## CaH6C5O4 (R-3, 293 K)
Experimental results
unit cell: a = 20.659 Å, c = 8.637 Å, 11.08 Å³ per atom

## GaPd2 (Pnma, 295 K)
Experimental results
unit cell: a = 5.483 Å, b = 4.056 Å, c = 7.786 Å, 14.43 Å³ per atom

## ZrSi (Pnma, powder)
Experimental results
unit cell: a = 6.993 Å, b = 3.784 Å, c = 5.3 Å

## Bi2Se3 (R-3m, rhombohedral layered, hexagonal setting)
Experimental results
unit cell: a = 4.134 Å, c = 28.68 Å

## CrGeTe3 (R-3, powder)
Experimental results
unit cell: a = 6.829 Å, c = 20.58 Å

## TaTe2 (C2/m)
Experimental results
unit cell: 26.32 Å³ per atom

## CuP2(HO)4 (P21/c, 270 K)
Experimental results
unit cell: a = 7.219 Å, b = 5.346 Å, c = 6.252 Å

## CuC2N10H3 (P21/c, 298 K)
Experimental results
unit cell: 11.21 Å³ per atom

## C10H9NO2Se (P-1, 298 K)
Experimental results
unit cell: 10.50 Å³ per atom

## SrV3O7 (Pmmn, 315 K)
Experimental results
unit cell: a = 5.299 Å, b = 10.527 Å, c = 5.318 Å, 13.48 Å³ per atom

## Sm2SeO2 (P-3m1)
Experimental results
unit cell: a = 3.916 Å, c = 6.912 Å, 18.36 Å³ per atom

## Cr2TeO6 (P42/mnm)
Experimental results
unit cell: a = 4.546 Å, c = 9.014 Å, 10.35 Å³ per atom